GaFeO3 has a 2.7 eV band gap. The band gap of La(FeP)2 is 0 eV, as it is metallic. Consider KFeS2, which has a band gap of approximately 0.35 eV. FeGa2.634Al0.366 exhibits a band gap of 0.4 eV.